| Crystal | Band gap (eV) |
|---|---|
| lithium metaborate (LiBO2) | 7.56 |
| BGO | 4.1 |
| disilver dimolybdate (Ag2Mo2O7) | 2.63 |
| silver tungsten oxide (Ag2WO4) | 3.21 |
| CuNb3O8 | 1.3 |
| Li2ZrTeO6 | 4.06 |
| disodium molybdate (Na2MoO4) | 4.57 |
| chromium(III) oxychloride | 2.8 |
| Zr2.86N3.52O0.48 | 1.75 |
| Bi4O5I2 | 2.18 |